Cadmium indium sulfide (CdIn2S4) is a semiconductor with a forbidden gap of around 2.28 eV.

YbCdSn has no forbidden gap: it is a metal.